Reported measurements

Q: What unit cell has been measured for TbAl2 (Fd-3m, powder)?
A: a = 7.867 Å.